Table 4. Band gap of some solids
Material	Eg (eV)
Ni2Si	0
LaSi10	0
Zr2Ru3Si4	0
CaGaSi	0
Mg2Ge0.4Si0.6	0.75
VSi2	0